formula, source, unit cell
"C4H6O7N4 (P-1, 100 K)", measured, 9.57 Å³ per atom
"C3H4O2 (P21, 150 K)", measured, 8.67 Å³ per atom
"ZnGa6Pb5S15 (Ama2, 293 K)", measured, "a = 22.232 Å, b = 17.933 Å, c = 6.225 Å, 22.98 Å³ per atom"
Ca2Nb2O6F (Fd-3m), measured, "a = 10.444 Å, 12.95 Å³ per atom"
KMgF3 (Pm-3m), measured, "a = 3.986 Å, 12.67 Å³ per atom"
Ag3F8 (P21/c), measured, 13.71 Å³ per atom
Si2Hg6O7 (C2/m), measured, 16.74 Å³ per atom
Bi0.909Er0.091VO4 (I41/amd), measured, "a = 7.288 Å, c = 6.447 Å"
"La2Mn2Se2O3 (I4/mmm, powder, 295 K)", measured, c = 18.85 Å
"Pd0.79209Ag0.20791 (Fm-3m, film)", measured, a = 3.937 Å
Re0.25W0.75O3 (Pm-3m), measured, a = 3.752 Å
BaAs3 (C2/m), measured, c = 6.015 Å